Measured properties

compound & method & bulk modulus [GPa] \\
\hline
FeCoNi (Fm-3m) & experiment & 177 \\
FeSi (P213, powder, B20) & experiment & 172 \\
CaSiO3 (P-1) & experiment & 107 \\
ZnO (Fm-3m, powder, 300 K) & experiment & 194 \\